Reported measurements

- BiOF (P4/nmm): unit cell (measured) a = 3.748 Å, c = 6.224 Å, 14.57 Å³ per atom
- Ca3VN3 (Cmcm): unit cell (measured) a = 8.544 Å, b = 10.38 Å, c = 5.064 Å, 16.04 Å³ per atom
- C5H7PO5N2 (P21/c, 293 K): unit cell (measured) 9.65 Å³ per atom
- SrAgAs (P63/mmc): unit cell (measured) a = 4.529 Å, c = 8.291 Å, 24.55 Å³ per atom